Band gap
- CoCl2: 3.35 eV
- KCl: 8.5 eV
- NaCl: 8.7 eV
- Cs2Tl2Cl6: 2.5 eV
- BiOCl: 3.22 eV
- Cs5Cu3Cl6I2: 3.74 eV